Bandgap
- GaAs0.25Sb0.75: 0.68 eV
- Cs3Sb1.86Bi0.14Cl9: 2.88 eV